The bandgap is 3.21 eV for Ba2SnS3F2, 7.0 eV for ZnF2, 13.7 eV for LiF, 2.2 eV for Cs2AgF4, 2.2 eV for LaSeF (P4/nmm), 4.31 eV for Sn3PO4F3, 2.2 eV for CF0.5, 2.53 eV for GdSF, 12.0 eV for CaF2 and 3.0 eV for BaCuSeF.